The valence and conduction bands of BiAgOS are separated by about 1.5 eV. Consider Ta0.5Hf0.5N0.5O1.5, which has a band gap of approximately 2.27 eV.